Niobium digermanide (NbGe₂) is a metallic conductor, and has no band gap.

Mg₂GeSe₄ is a semiconductor with a band gap of around 2.02 eV.

What is the band gap of AgAlGeSe₄? It is 2.02 eV.

Consider germanium(II) selenide (GeSe), which has a band gap of about 1.16 eV.

The band gap of Cu0.65Ga0.615Ge0.375S2 is 2.36 eV.

For RbGaGeS₄, $E_g$ = 3.26 eV.

The conduction band of ZrGeTe₄ lies 0.5 eV above its valence band.

The conduction band of Na₄MgGe₂Se₆ lies 2.53 eV above its valence band.

The valence and conduction bands of BaCu2Ge0.3Sn0.7Se4 are separated by about 1.57 eV.

LaPt₄Ge₁₂ has no band gap: it is a metal.